The gap of AgF is around 2.8 eV. CsAgCdS2 is a semiconductor. Its gap is about 2.42 eV. E_g(Ag2PbGeS4) = 1.68 eV. The accepted value for the gap of AgH3C4IN is about 2.92 eV. With a gap of about 1.55 eV, Cs2FeAgCl6 is a semiconductor. Another example is Ba2CoO2Ag2Se2, with a gap of approximately 1.49 eV.